Na0.35K0.65AsSe2 and cesium sodium bismuth chloride have band gaps of 2.01 and 3.42 eV, respectively. How wide is the band gap in sodium iridate? It's 0.42 eV. Sodium iodide has a band gap of 5.9 eV. How wide is the band gap in Na₂FeH₄C₅(N₂O)₃? It's 2.45 eV. With a band gap of 2.17 eV, NaSnAsS₄ is a semiconductor.